[experimental] LaCrO3 (Pm-3m, powder): Ordered Cr moment of G-type antiferromagnetic LaCrO3 in its rhombohedral R-3c phase, stabilised by 5.5 GPa, extrapolated to 0 K with a Brillouin fit (the moment itself, not a difference from the cubic phase): value = 3 muB per Cr
[experimental] Cr2CuSe4 (Fd-3m, powder, 5 K): Net saturation magnetisation per Cr atom at 5 K of Zn-free CuCr2Se4, the reference for the series with Cu replaced by Zn: value = 2.2 muB per Cr
[experimental] Zn(CrS2)2 (Fd-3m, powder, 14 K): Ordered moment per Cr atom in the helical antiferromagnetic state (ferromagnetic (001) planes, turning 70.8 degrees from plane to plane) at 14 K, only 1 K below the Neel temperature and so not saturated: value = 1.23 muB per Cr
[experimental] Zn(CrS2)2 (Fd-3m, powder, 2 K): Partial ordered Cr moment at 2 K belonging to the collinear order k = (1, 1/2, 0), one of three coexisting antiferromagnetic components (the others give 1.13 and 1.18 muB); not the full moment of a Cr atom: value = 0.69 muB per Cr
[experimental] CrO2 (P42/mnm, film, 45 nm, (100) face, 300 K): Room-temperature (300 K, not ground-state) saturation moment per Cr of a 45 nm CrO2(100) film on TiO2, scaled to an assumed 2.0 muB at 10 K. It is lower than the 1.43 muB of a 100 nm film; the authors attribute the fall on thinning to greater substrate strain: value = 1.23 muB per Cr